CaMnGe2O6 is a wide-gap material whose bandgap is around 3.44 eV.

Consider GaInO3, which has a bandgap of 3.3 eV.

Ca0.999Eu0.001MgSi2O6 exhibits a bandgap of around 7.9 eV.

Another example is Sr2GeGa2S6O, with a bandgap of 3.15 eV.

The bandgap of cadmium pyrotantalate (Cd2Ta2O7) is approximately 3.35 eV.

The valence and conduction bands of nickel niobate are separated by around 2.2 eV.